| compound | unit cell, measured |
|---|---|
| NaNiAsO4 (R-3) | a = 4.955 Å, c = 26.47 Å |
| Fe2.85Mg0.15Si2O8 (P21/c) | a = 5.8 Å, b = 4.8 Å, c = 10.2 Å |
| DyH3(CO2)3 (R3m, powder) | a = 10.413 Å, c = 3.958 Å |
| C21H20F2N2S (P-1, 293 K) | 10.35 Å³ per atom |
| CeVO4 (I41/amd, powder) | a = 7.4 Å, c = 6.497 Å |
| ZnH10C6N4Cl4 (P21/c, 100 K) | 12.51 Å³ per atom |
| Cs3TiF7 (P4/mbm) | a = 8.473 Å, c = 6.313 Å, 20.60 Å³ per atom |
| CuSnRh2 (Fm-3m) | a = 6.146 Å, 14.51 Å³ per atom |
| ZnSeO3 (Pnma, powder, 295 K) | a = 5.921 Å, b = 7.665 Å, c = 5.038 Å |
| Cu2OSO4 (C2/m, monoclinic dolerophanite, C2/m setting) | a = 9.355 Å, b = 6.312 Å, c = 7.628 Å |
| CsPbF3 (Pm-3m) | a = 4.8 Å, 22.12 Å³ per atom |
| TiC0.19N0.81 (Fm-3m, 298 K) | a = 4.261 Å |
| CsH5C5 (Pnma, 298 K) | a = 11.366 Å, b = 8.865 Å, c = 5.72 Å, 13.10 Å³ per atom |
| V2Co(PO5)2 (P21/c) | a = 7.274 Å, b = 7.28 Å, c = 7.455 Å |
| TaPbSe2 (P-6m2, powder, 295 K) | a = 3.447 Å, c = 9.353 Å |
| K3IrC6N6 (Pbcn, 296 K) | a = 10.532 Å, b = 8.451 Å, c = 13.595 Å, 18.91 Å³ per atom |